Zr5Ge3 is a metallic conductor, and has no energy gap.

The energy gap of Ge3Rh5 is 0 eV, as it is metallic.

The accepted value for the energy gap of AgAlGeSe4 is 2.02 eV.

The energy gap of Ge12Pt4Th is 0 eV, as it is metallic.

V3Ge is a metal, with no energy gap.

HfGeTe4 is characterized by an energy gap of 0.6 eV.

GeSbBiTe4 exhibits an energy gap of 0.2 eV.

Another example is Tl2GeSe3, with an energy gap of 1.7 eV.

Iron digermanide (FeGe2) is a metal (Eg = 0 eV).

Rubidium germanium bromide is known to have an energy gap of 2.74 eV.